| Crystal | E_g (eV) |
|---|---|
| Na6ZnSe4 | 3.0 |
| Cs2NaVCl6 | 2.64 |
| Na2In2GeS6 | 3.17 |
| NaTaO3 | 4.0 |
| Na2W4O13 | 3.1 |
| NaK3Sn3Se8 | 2.2 |